Laboratory data

compound, source, value [1e15 rad/s]
"Fe (Im-3m, 298 K): Unscreened Drude plasma frequency (angular) of bcc iron in its ferromagnetic state (spins parallel) at 298 K; the value for that state alone, not a difference between magnetic orders", experimental, 5.09